La3Sb4Au3 (Eg = 0.15 eV) is a narrow-gap material. AgSbO3 (ilmenite) is a semiconductor with a band gap of 2.4 eV. Take the band gap of Ag5SbS4 to be 1.6 eV. Eg(CoSb2) = 0.17 eV.